| Compound | E_g (eV) |
|---|---|
| LaBS3 | 3.18 |
| Lu2SO2 | 4.48 |
| Cu2ZnSnS0.92Se3.08 | 1.19 |
| LaOBiS2 | 1.0 |
| PdS | 1.6 |
| FeS | 0.1 |